Laboratory data

formula, source, value [T]
"CrAgSe2 (R3m, 2 K): Magnetic field, applied perpendicular to c at 2 K, needed to turn the antiferromagnetic (cycloidal, plane-alternating) ground state into the state with all Cr spins parallel", experimental, 23.7
"Co (P63/mmc, film, 295 K): Room-temperature saturation magnetization (mu0*Ms) per unit Co volume, induced Pd moment included, of a close-packed Co/Pd multilayer with 2 Å Co (1 plane) and 18 Å Pd (about 8 planes) per period; pure Co has 1.76 T", experimental, 2.8
"SrFeO3 (Pm-3m): Critical magnetic field that turns the helimagnet ferromagnetic when all Sr in SrFeO3 is replaced by Ba (x = 1 in Sr1-xBaxFeO3), down from 39 T at x = 0", experimental, 0.3
"Fe3Sn (P63/mmc, powder, 295 K): Room-temperature magnetic hyperfine field at Fe in the hexagonal phase with nominally 10% of Sn replaced by Si; unchanged, within 0.5 T, from 25.2 T in undoped Fe3Sn", experimental, 25.2
"Co (P63/mmc, film, 295 K): Room-temperature saturation magnetization (mu0*Ms) per unit Co volume, induced Pd moment included, of a close-packed Co/Pd multilayer with 2 Å Co (1 plane) and 6.7 Å Pd (about 3 planes) per period; pure Co has 1.76 T", experimental, 3.05
"BaFeO3 (Pm-3m, powder, 4.2 K): Applied magnetic field that turns the zero-field A-type helical spin order of cubic BaFeO3 into ferromagnetic order (Fe spins parallel), at 4.2 K and ambient pressure", experimental, 0.3
"Co (P63/mmc, film, 295 K): Room-temperature saturation magnetization (mu0*Ms) per unit Co volume, induced Pd moment included, of a close-packed Co/Pd multilayer with 4.1 Å Co (about 2 planes) and 45 Å Pd (about 20 planes) per period; pure Co has 1.76 T", experimental, 1.99
"Gd (P63/mmc, film, 50 nm, 4 K): In-plane saturation magnetization 4*pi*Ms at 4 K and 50 kOe of a 50 nm polycrystalline hcp Gd film between Ta layers, the highest among the growth conditions tried (bulk single crystal: 2.66 T)", experimental, 2.61